The bandgap of CeAl3Ni2 is 0 eV, as it is metallic.

CePt2Sn2 has no bandgap: it is a metal.

CeAl2Ga2 is metallic, so its bandgap is 0 eV.

Ce3PdIn11 is a metallic conductor, and has no bandgap.

The bandgap of CeORuP is 0 eV, as it is metallic.

Ce2O3's bandgap is 2.4 eV.

What is the bandgap of CeCo3B2? It has none, as it is a metal.

CeNbO4 is known to have a bandgap of approximately 3.25 eV.

CeRu4P12 (E_g = 0.08 eV) is a narrow-gap material.

CeMg3 is metallic, so its bandgap is 0 eV.